SrCuO₂
Bandgap: 1.42 eV

Bi₂BrIO₂
Bandgap: 1.86 eV